Reported measurements

composition	value (experimental) [A^3]
C5H5N3O (P-1, powder, 295 K): Unit-cell volume (two molecules) of triclinic delta-pyrazinamide compressed to 1.647 GPa at 295 K, down from 278.39 cubic angstroms at 0.013 GPa	248.18